CsHgNCl2O3
Band gap: 3.1 eV

Al5C3N
Band gap: 2.2 eV

UN
Band gap: 0 eV

Sr3BiN
Band gap: 0.89 eV

CuNbN2
Band gap: 1.3 eV

Ti3N4
Band gap: 0.93 eV

BaTaO2N
Band gap: 1.8 eV

TaON (P21/c)
Band gap: 2.4 eV

SrCaTa2(NO2)2
Band gap: 2.35 eV

Ca5As2(NH)2
Band gap: 2.01 eV